Reported measurements

Experiments find that PbS (Fm-3m, from the shear modulus and density) has a transverse speed of sound of 2.05 km/s.
Experiments find that CuGaTe2 (I-42d) has a transverse speed of sound of 2.072 km/s.
Experiment gives Ho (P63/mmc) a transverse speed of sound of 1.86 km/s.
Experiment gives Bi2Te3 (R-3m, polycrystal, 300 K) a transverse speed of sound of 1.55 km/s.
Experiment gives Y2O3 (Ia-3, polycrystal, 99.99% dense) a transverse speed of sound of 3.67 km/s.
Experiments find that NbN (P63/mmc, ceramic, hexagonal epsilon-NbN, 300 K) has a transverse speed of sound of 4.91 km/s.
Experiments find that TmAgTe2 (P-421m, polycrystal) has a transverse speed of sound of 1.625 km/s.
Experiment gives AlN (P63mc, from the single-crystal elastic constants) a transverse speed of sound of 6.4 km/s.
Experiments find that CdSe (P63mc, polycrystal, 295 K) has a transverse speed of sound of 1.622 km/s.
Experiments find that Mg (P63/mmc) has a transverse speed of sound of 3.15 km/s.
Experiment gives Zr (P63/mmc) a transverse speed of sound of 2.36 km/s.
Experiment gives KCl (Fm-3m, 295 K) a transverse speed of sound of 2.175 km/s.